Laboratory data

[measured] BiI (C2/m, 135 K): Lattice constant b (chain axis) of alpha-Bi4I4 (C2/m, double-layer stacking) at 135 K; the same crystal as beta-Bi4I4 (C2/m, single-layer stacking) at 302 K has 4.4229 A, 0.009 A longer, thermal expansion included: value = 4.4142 A
[measured] InTe (I4/mcm, powder): Amount by which the bond from Se on a Te site to tetrahedrally coordinated In, in InTe1-xSex with x = 0.1 to 0.3, is shorter than the same Te-In bond in pure InTe (positive: the Se-In bond is shorter): value = 0.22 A